| Material | Band gap (eV) |
|---|---|
| AgRhO2 | 1.7 |
| Cs2Ag2SnS4 | 2.72 |